copper indium diselenide
Band gap: 1.02 eV

BaCeCuS₃
Band gap: 1.8 eV

YbCuGe
Band gap: 0 eV

CeInCu₂
Band gap: 0 eV

YbCu₂Ge₂
Band gap: 0 eV

Cu₃NaSn₂O₆
Band gap: 2.2 eV